Table 8. Band gap of some solids
Material	E_g (eV)
UIrSi3	0
Ce2Re3Si5	0
Ti5Si3	0
Na2SrSiS4	3.87